The band gap in Hg2GeSe4 amounts to around 1.17 eV. Hg3AsSe4I is a semiconductor. Its band gap is 2.13 eV. The conduction band of Hg3AsS4Br lies about 2.43 eV above its valence band. For HgI2 (tetragonal), $E_g$ = 2.13 eV. Take the band gap of HgEuGeSe4 to be around 1.97 eV. Consider HgCl2, which has a band gap of approximately 4.4 eV.